Values from experiment

MnNiGe (Pnma, polycrystal): Slope with hydrostatic pressure of the temperature of the cycloidal-spiral to simple-spiral antiferromagnetic transition in orthorhombic MnNiGe quenched from 1100 °C (221 K at ambient pressure); positive means that compression raises it | measured | value 4.8 K/kbar
EuB6 (Pm-3m): Rise of the ferromagnetic Curie temperature of EuB6 per kbar of hydrostatic pressure (not biaxial strain), between ambient pressure and 10 kbar; positive means compression raises Tc | measured | value 0.45 K/kbar
TePd (P63/mmc, polycrystal): Approximate slope dTc/dp of the superconducting transition temperature of PdTe (Tc about 4.3 K) under hydrostatic pressure from 0 to 8-9 kbar; negative means Tc falls with pressure | measured | value -0.01 K/kbar
ZrB12 (Fm-3m, powder): Slope dTc/dp of the phonon-mediated superconducting transition temperature (about 6.0 K at zero pressure) under hydrostatic pressure up to 10.5 kbar (not biaxial strain); negative means Tc falls on compression | measured | value -0.0225 K/kbar
GdZn (Pm-3m): Slope of the ferromagnetic Curie temperature of GdZn with hydrostatic pressure, dTc/dP (negative: Tc, about 270 K at ambient pressure, falls on compression) | measured | value -0.13 K/kbar
NiS (P63/mmc): Slope with hydrostatic pressure (up to 7 kbar) of the first-order antiferromagnetic ordering temperature of NiAs-type NiS, which is also its semiconductor-to-metal transition (230 K at atmospheric pressure in this sample); negative means pressure lowers the transition temperature; uncertainty 0.3 K/kbar | measured | value -6 K/kbar
Cu3Au (Pm-3m): Pressure slope dTc/dP of the chemical order-disorder temperature of Cu3Au (ordered L1_2 to disordered fcc) from 7 to 21 kbar; positive means that pressure raises the ordering temperature | measured | value 2.1 K/kbar
Rb2CuCl4 (Cmce, powder): Slope of the Neel temperature with hydrostatic pressure (not biaxial strain), dTN/dP; positive means TN rises on compression. TN = 16 K at ambient pressure, for ferromagnetic layers coupled antiferromagnetically to one another | measured | value 0.13 K/kbar